Laboratory data

Cs2ZrCl6 (Fm-3m, powder, 12 K) by measurement -> unit cell a = 10.306 Å
Ni4B3 (C2/c) by measurement -> unit cell a = 6.428 Å, b = 4.88 Å, c = 7.819 Å
In2W3O12 (Pbcn) by measurement -> unit cell a = 13.382 Å, b = 9.614 Å, c = 9.713 Å, 18.38 Å³ per atom
Tl2Cr2O7 (P-1) by measurement -> unit cell 16.72 Å³ per atom
CsKMoP2O9 (P65, 296 K) by measurement -> unit cell a = 8.446 Å, c = 21.998 Å, 16.18 Å³ per atom
LaBiPt (F-43m) by measurement -> unit cell a = 6.83 Å
Ge0.978Sn0.022 (Fd-3m, 66 nm, 295 K) by measurement -> unit cell a = 5.674 Å
Ni2SbTe2 (P63/mmc) by measurement -> unit cell a = 3.909 Å, c = 15.682 Å, 20.75 Å³ per atom
K3Cu8S6 (C2/m) by measurement -> unit cell 18.72 Å³ per atom
SrHF (Fm-3m) by measurement -> unit cell a = 5.829 Å
FeCO3 (R-3c) by measurement -> unit cell a = 4.686 Å, c = 15.383 Å, 9.75 Å³ per atom
Cs3Bi2I6Cl3 (P-3m1, powder, trigonal layered <111> halide perovskite, 300 K) by measurement -> unit cell a = 8.244 Å, c = 10.034 Å
Ta4Pd3Te16 (C2/m, monoclinic layered, I2/m setting, 111 K) by measurement -> unit cell a = 17.687 Å, b = 3.735 Å, c = 19.51 Å
NbCl3O (P42/mnm) by measurement -> unit cell a = 10.87 Å, c = 3.96 Å, 23.40 Å³ per atom
MgAs4Rh6 (P-6m2) by measurement -> unit cell a = 7.271 Å, c = 3.612 Å, 15.03 Å³ per atom
SnTe (Fm-3m) by measurement -> unit cell a = 6.31 Å
Er2SiO5 (P21/c) by measurement -> unit cell a = 8.996 Å, b = 6.833 Å, c = 6.65 Å
LaCuS0.75Se0.25O (P4/nmm) by measurement -> unit cell a = 4.016 Å, c = 8.587 Å
K2Ca2C3O9 (R3, 293 K) by measurement -> unit cell a = 13.01 Å, c = 8.615 Å, 13.15 Å³ per atom
As4S5 (P21/m) by measurement -> unit cell a = 7.98 Å, b = 8.1 Å, c = 7.14 Å
AgPb4ClO4 (P4/n) by measurement -> unit cell a = 8.197 Å, c = 6.257 Å, 21.02 Å³ per atom
NaH6CN2ClO2 (C2, 293 K) by measurement -> unit cell 11.33 Å³ per atom
Bi2Pt (Pa-3) by measurement -> unit cell a = 6.702 Å, 25.09 Å³ per atom
Nb9As7Pd (P-6, 295 K) by measurement -> unit cell a = 16.695 Å, c = 3.558 Å, 16.84 Å³ per atom
La2Au (Pnma, 295 K) by measurement -> unit cell c = 9.504 Å
La7Ni3 (P63mc, polycrystal, 295 K) by measurement -> unit cell a = 10.143 Å, c = 6.468 Å
NaPb3 (Pm-3m) by measurement -> unit cell a = 4.888 Å
CsTaPS6 (P21/c, 293 K) by measurement -> unit cell 26.44 Å³ per atom
RbInSe2 (C2/c) by measurement -> unit cell 32.77 Å³ per atom
CaMnGe (P4/nmm) by measurement -> unit cell a = 4.23 Å, c = 7.27 Å, 21.68 Å³ per atom
Li0.03Ni0.97O (Fm-3m) by measurement -> unit cell a = 4.176 Å
La0.9Sr0.1TiO3 (Pnma) by measurement -> unit cell a = 5.581 Å